Q: What birefringence has been measured for CdTeMoO6 (P-421m, at 1546.7 nm, optically negative)?
A: 0.2219.

Task: give the experimental result for KTiAsO5 (Pna21, at 1064 nm).
Answer: birefringence 0.0863

Task: give the experimental result for NaSbO3 (R-3, at 589 nm, optically negative).
Answer: birefringence 0.21

Q: What birefringence has been measured for Be3Al2(SiO3)6 (P6/mcc, at 589 nm, optically negative)?
A: 0.003.

Task: give the experimental result for SiC (R3m, 126-layer polytype, at 584 nm).
Answer: birefringence 0.0397

Q: What birefringence has been measured for Sc(IO3)3 (P63, at 546 nm)?
A: 0.219.

Task: give the experimental result for CaAl2(SiO4)2 (P-1, at 589 nm).
Answer: birefringence 0.01334

Task: give the experimental result for CsTiAsO5 (Pna21, at 1064 nm).
Answer: birefringence 0.07

Q: What birefringence has been measured for Cs2TeMo3O12 (P63, for light of 546.1 nm)?
A: 0.184.